How wide is the bandgap in Zn0.9Ge0.9Ga0.2N2? It's around 3.05 eV. C7H8N2O2 possesses a bandgap of about 2.49 eV. Going from Al5C3N to Zn0.51Ga0.49N0.49O0.51, the bandgap rises from 2.2 eV to 2.65 eV. For lutetium nitride (LuN), the bandgap is about 1.6 eV. It takes 2.5 eV to lift an electron across the bandgap of manganese germanium nitride (MnGeN2).